Experiments find that CoReO4 (Cmmm) has a unit cell of a = 6.516 Å, b = 6.742 Å, c = 2.892 Å. Experiments find that Ti2Sn (P63/mmc) has a unit cell of a = 4.653 Å, c = 5.7 Å, 17.81 Å³ per atom. Experiments find that TaN (Fm-3m, powder) has a unit cell of a = 4.358 Å. Experiments find that NdCoPO (P4/nmm, powder, 295 K) has a unit cell of a = 3.907 Å, c = 8.177 Å.